Reported measurements

Am (Im-3m) | lab-measured | melting point 1450 K
C10H10Fe (P21/c) | lab-measured | melting point 446 K
RbCN5O2 (Cc) | lab-measured | melting point 419 K
Mg2Si (Fm-3m) | lab-measured | melting point 1380 K
SnGeS3 (P21/c) | lab-measured | melting point 882 K
Sn7Ru3 (Im-3m) | lab-measured | melting point 1530 K
Pd3Bi2Se2 (C2/m, powder) | lab-measured | melting point 898 K